It takes 1.64 eV to lift an electron across the forbidden gap of TaIrGe.

The valence and conduction bands of Ca3GeO are separated by 0.8 eV.